The gap is 0.08 eV for cadmium osmate (Cd₂Os₂O₇) and 3.7 eV for thulium vanadate (TmVO₄).